With a forbidden gap of around 3.75 eV, Zn₂Te₃O₈ is a wide-gap material. With a forbidden gap of about 0.23 eV, BaZn₂As₂ is a narrow-gap material.